CuSe3Br is characterized by a band gap of 2.0 eV.

The conduction band of Hg3Te2Br2 lies 2.7 eV above its valence band.

Pb4SeBr6 is characterized by a band gap of approximately 1.6 eV.

Cs3Bi2Br4.44I4.56's band gap is 2.13 eV.

What is the band gap of Bi2BrIO2? It is 1.86 eV.

Cs2Au2Br6 is a semiconductor with a band gap of around 1.6 eV.